Ag₂In₂SiSe₆
Bandgap: 1.68 eV

Hf0.3Ti0.7Se2
Bandgap: 0.1 eV

LiH₃(SeO₃)₂
Bandgap: 4.9 eV

Nb₂Se₃
Bandgap: 0 eV

Cu₂BaSnSe₄
Bandgap: 1.72 eV

germanium(IV) selenide (GeSe₂)
Bandgap: 2.5 eV

CuIn₅Se₈
Bandgap: 1.32 eV

NaSc(SeO₃)₂
Bandgap: 5.5 eV

CsInSe₂
Bandgap: 2.81 eV

neodymium(III) selenide (Nd₂Se₃)
Bandgap: 1.6 eV